La(FeP)2 is metallic, so its forbidden gap is 0 eV.

Pb3P2S8 is characterized by a forbidden gap of 2.4 eV.

Rb2MnP2Se6 is characterized by a forbidden gap of 2.41 eV.

How wide is the forbidden gap in LiEuPSe4? It's about 2.0 eV.